Table 6. Band gap of some solids
Material	E_g (eV)
Zn0.25Mn0.75Ga2Se4	2.52
SiSe₂	2.4
ZnCd₂Se₃	1.99
TaSe₂	0
CuIn₅Se₈	1.32
HfSe₂	1.13